Laboratory data

| compound | unit cell, experimental |
|---|---|
| LiVSi2O6 (C2/c, 293 K) | 10.33 Å³ per atom |
| Er2O2Se (P-3m1, 100 K) | c = 6.736 Å |
| TiC0.63N0.37 (Fm-3m, 298 K) | a = 4.294 Å |
| Bi3As2O10 (P-1) | 14.34 Å³ per atom |